Laboratory data

- CaZn2 (Imma): heat of fusion (measured) 38.73 kJ/mol
- CH2O (Pna21): heat of fusion (measured) 5.76 kJ/mol